Na2Ga2SiS6 is a wide-gap material with a band gap of 3.93 eV.

What is the band gap of Be3Al2Si6O18? It is 8.9 eV.

For TiSi2, the band gap is zero.

With a band gap of 3.6 eV, Y4S3(Si2O7) is a wide-gap material.